Laboratory data

| formula | bulk modulus [GPa], measured |
|---|---|
| Al2O3 (R-3c) | 255 |
| AsS (C2/c) | 10.9 |
| Si(NiO2)2 (Fd-3m) | 227 |
| Si (Cmcm, powder) | 91 |
| BP (F-43m) | 172 |
| NaNiH3 (Pm-3m, powder, 295 K) | 69.9 |
| Zn0.84Fe0.16Se (F-43m, zinc-blende (B3)) | 58.85 |
| CuFeO2 (R-3m, 3-layer polytype, powder) | 156 |
| HoNbO4 (C2/c, powder, fergusonite, monoclinic, 300 K) | 185 |
| Ca(OH)2 (P-3m1, trigonal portlandite (brucite group)) | 39.6 |
| Er2Si4N6C (P21/c, powder, nitridocarbidosilicate) | 163 |
| SnWO4 (Pnna, powder) | 73.6 |
| Fe0.77Ni0.23 (Im-3m, 298 K) | 160 |
| TiN (Fm-3m) | 318 |
| BaTiO3 (R3m, powder, rhombohedral perovskite, 175 K) | 124 |
| MgAl2O4 (Cmcm, powder) | 219 |
| BiCuSeO (P4/nmm, powder) | 83 |
| NaNbF6 (Fm-3m, powder) | 14.6 |
| ThGeO4 (I41/amd, powder) | 166 |
| Y (P63/mmc) | 41.2 |
| P2Pd3S8 (P-3m1, powder) | 17 |
| PdH (Fm-3m) | 159 |
| Mn3Al2(SiO4)3 (Ia-3d) | 178.8 |
| In2S3 (I41/amd, powder, 300 K) | 57 |
| Eu(CoAs)2 (I4/mmm, powder) | 48 |
| CsMnCo(CN)6 (F-43m, powder) | 31 |
| PbO (P4/nmm, powder) | 23.1 |
| YPO4 (I41/amd, powder, zircon, 300 K) | 149 |
| NaBr (Fm-3m, 295 K) | 20.4 |
| ZrSiO4 (I41/amd) | 224.5 |
| Mg0.5Fe2.5O4 (Fd-3m, inverse spinel, 300 K) | 188 |
| SrO (Fm-3m, powder) | 91 |